The valence and conduction bands of Y6Si2.5S14 are separated by 2.4 eV. La5Cu6O4S7 possesses a band gap of around 2.0 eV. LaMg6Ga6S16 exhibits a band gap of 3.0 eV. CuV2S4 is a metal (E_g = 0 eV).